| Material | Eg (eV) |
|---|---|
| AgLu(MoO₄)₂ | 3.08 |
| Bi2Mo0.94W0.06O6 | 2.56 |
| LuN | 1.6 |
| BN (hexagonal) | 5.96 |
| C₄H₄N₆O₅ | 2.45 |
| C₇H₈N₂O₂ | 2.49 |